Table 5. Bandgap of some solids
Material	E_g (eV)
Ce₅Si₃	0
CeNiGe₃	0
CeZn₃P₃	0.37
ZnCe₆Si₂S₁₄	1.8